YbNi₄P₂ is metallic, so its gap is 0 eV.

NiAl is a metal (E_g = 0 eV).

NiAl₃ is a metal (E_g = 0 eV).

Y₂Ni₇ is a metal (E_g = 0 eV).

HfNiSn exhibits a gap of 0.49 eV.

Ni₂MnGa has no gap: it is a metal.

LaNiAl is a metallic conductor, and has no gap.

Ni₃Th₇ is metallic, so its gap is 0 eV.

Ni₂B is a metallic conductor, and has no gap.

Ne possesses a gap of 21.58 eV.